For CuTh2, the forbidden gap is zero.

KHfCuSe3 is a semiconductor with a forbidden gap of about 1.3 eV.

The valence and conduction bands of cuprous selenide are separated by 1.2 eV.

Take the forbidden gap of Cu2HgSnS4 to be about 0.9 eV.